LaMg6Ga6S16
Band gap: 3.0 eV

NaZrCuS3
Band gap: 1.4 eV

Na6ZnS4
Band gap: 3.47 eV

Pu3S4
Band gap: 0.5 eV